LaAl3Pd2 is metallic, so its band gap is 0 eV.

AlRu is a metal, with no band gap.

Al2Sc is metallic, so its band gap is 0 eV.

V5Al8 is a metallic conductor, and has no band gap.

Uranium trialuminide (UAl3) is metallic, so its band gap is 0 eV.

Copper(I) tetrabromoaluminate (CuAlBr4) exhibits a band gap of about 4.39 eV.